Experimental results

compound & method & value [K] \\
\hline
SrAl4 (I4/mmm): Charge-density-wave ordering temperature (incommensurate lattice modulation along c) of SrAl4 with no Ba, the reference point of the Sr1-xBaxAl4 series; replacing Sr by Ba lowers it & experiment & 236 \\
BaCoF4 (Cmc21, film, 100 nm): Temperature of the upper of two magnetic transitions absent in bulk, seen as the onset of a small remanent moment and assigned by the authors to canted antiferromagnetic order, in a BaCoF4 film under anisotropic epitaxial strain in the (010) plane, not (001): c stretched by 1.4%, a compressed by 0.2%, out-of-plane b shortened by 0.5% & experiment & 41 \\
V2O3 (R-3c, powder): Antiferromagnetic ordering (Néel) temperature, at the metal-insulator transition, of V2O2.9N0.1 (N on 1 in 30 O sites); N doping lowers it to 120 K from about 150 K in undoped V2O3 & experiment & 120 \\
MgB2 (P6/mmm, powder): Superconducting transition temperature, from diamagnetic shielding, of Mg0.5Al0.5B2, the naturally ordered MgB2/AlB2 superlattice in which single Mg and Al planes alternate along c (n = 1); pure MgB2 has 39 K & experiment & 3 \\
Mn3Sn (P63/mmc, polycrystal): Temperature of the transition from inverse triangular antiferromagnetic order (above) to helical antiferromagnetic order (below) in Mn3.04Sn0.96 at 1.03 GPa hydrostatic pressure; pressure raises it from its ambient value & experiment & 200 \\
BaTiO3 (R3m, polycrystal): Temperature (approximate) of the transition between rhombohedral and orthorhombic ferroelectric order with 8% of Ti replaced by Zr (raised from about 200 K in pure BaTiO3) & experiment & 322 \\
CsCoCl3 (P63/mmc): Temperature of the partial disordering transition within the antiferromagnetic state: below it ferrimagnetic Co planes are stacked antiferromagnetically along c, and above it one of the three sublattices in each plane loses its magnetization & experiment & 13.5 \\
Mn2Sn (P63/mmc, polycrystal): Curie temperature (ferro- or ferrimagnetic to paramagnetic) of Ni2In-type Mn2Sn, melt-spun ribbon annealed at 450 degC & experiment & 265 \\